The bandgap is 2.71 eV for InI₃ (P21/c) and 2.3 eV for C₂₂H₁₈NPCuI.